Table 6. Bandgap of some solids
Material	E_g (eV)
ZnCaOS	3.7
LaOMnAs	1.07